For YBi, the forbidden gap is zero. Cs2KBiCl6 is known to have a forbidden gap of 3.35 eV.